How wide is the gap in CeSbSe2O? It's approximately 0.6 eV. Ca5In2Sb6 is a semiconductor. Its gap is 0.64 eV. BaGa2Sb2 possesses a gap of 0.35 eV. With a gap of 4.0 eV, Sr2Sb2O7 is a wide-gap material.